Reported measurements

Task: give the experimental result for FeCr2O4 (Fd-3m, roughly, to a tetragonal structure, at room temperature).
Answer: transition pressure 12 GPa